(K₃I)SmB₁₂(GaS₄)₃
Bandgap: 2.35 eV

BaAlBO₃F₂
Bandgap: 7.52 eV

B₁₂As₂
Bandgap: 3.47 eV

Ba₂Ca(BO₂)₆
Bandgap: 6.97 eV